It takes 1.9 eV to lift an electron across the band gap of Zn2Mo3O8.

The band gap in zinc monoarsenide amounts to about 0.9 eV.